| Material | Eg (eV) |
|---|---|
| SrPdGe₃ | 0 |
| Po | 0 |
| PrPt₃Si | 0 |
| Pr₂Rh₃Ge₅ | 0 |
| PrNi₅ | 0 |
| Pr₃IrO₇ | 0.5 |
| Pr₃WO₆Cl₃ | 3.34 |
| PrMnO₃ | 1.0 |
| PrMo₆S₈ | 0 |
| PrNi₂B₂C | 0 |